Cu₂Tl₂SnS₄ has a 1.4 eV forbidden gap. The forbidden gap of Nb₃Sn is 0 eV, as it is metallic. SnSe0.7Te0.3 is known to have a forbidden gap of about 0.64 eV. Cu₂MnSnSe₄ has a 0.88 eV forbidden gap. The forbidden gap of SnS1.2Se0.8 is approximately 1.71 eV. The forbidden gap of CdSnP₂ is 1.17 eV.